LaRh2As2 has no band gap: it is a metal.

BaFe4As12 is metallic, so its band gap is 0 eV.